The bandgap of Zr₂Co is 0 eV, as it is metallic. LaCo₂AsN is metallic, so its bandgap is 0 eV.